Reported measurements

| formula | unit cell, experimental |
|---|---|
| RbOs2O6 (Fd-3m, 300 K) | a = 10.114 Å, 14.37 Å³ per atom |
| B10H14C5 (P21/c, 296 K) | 9.76 Å³ per atom |
| K3VCO8 (Cm, 296 K) | 15.14 Å³ per atom |
| PrNi5Sn (P63/mmc, powder, 76 K) | a = 4.911 Å, c = 19.746 Å |
| PbZr0.52Ti0.48O3 (Cm, monoclinic perovskite, 20 K) | a = 5.721 Å, b = 5.708 Å, c = 4.138 Å |
| Cd5B3O9F (Cm, 293 K) | 12.13 Å³ per atom |
| EuIr2B2 (Fddd) | a = 6.014 Å, b = 9.343 Å, c = 10.672 Å |
| ThNI (P4/nmm) | a = 4.107 Å, c = 9.242 Å |
| Sr6V9S22O2 (R-3) | a = 8.79 Å, c = 34.981 Å, 20.01 Å³ per atom |
| Fe3C (Pnma, 80 K) | a = 5.084 Å, b = 6.739 Å, c = 4.514 Å, 9.67 Å³ per atom |
| TlSbO3 (R-3, powder) | a = 5.315 Å, c = 21.514 Å |
| C12H26Cl4N2O2Pt (P-1, 293 K) | 10.80 Å³ per atom |
| LuVO4 (I41/amd, 298 K) | a = 7.023 Å, c = 6.231 Å, 12.80 Å³ per atom |
| Hf6FeSb2 (P-62m, polycrystal) | a = 7.672 Å, c = 3.614 Å |
| P4O7 (P21/c) | 15.11 Å³ per atom |
| ZnS2 (Pa-3) | a = 5.954 Å |